For Cs2FeP2Se6, Eg = 2.02 eV.

SnS0.3Se0.7 is a semiconductor. Its gap is 0.91 eV.

It takes 1.71 eV to lift an electron across the gap of SnS1.2Se0.8.

For Ag8SnSe6, the gap is 0.82 eV.

How wide is the gap in Sn4Se3S? It's 0.94 eV.

Take the gap of GaSe0.32Te0.68 to be about 1.77 eV.